TlGaSn2Se6 is a semiconductor whose gap is around 1.86 eV.

What is the gap of CuInS0.4Se1.6? It is approximately 0.99 eV.

With a gap of approximately 1.1 eV, MoSe2 is a semiconductor.

Fe0.17ZrSe2 (Eg = 0.43 eV) is a narrow-gap material.

Cu3PS3Se is a semiconductor. Its gap is around 2.06 eV.

Eg(Cu3SbSe4) = 0.31 eV.

Ni3Se4 has a gap of 0 eV. It is a metal.

The accepted value for the gap of GeS0.46Se0.54 is around 1.36 eV.

La3Se4 has a gap of 0 eV. It is a metal.

CuSe2Cl's gap is around 1.45 eV.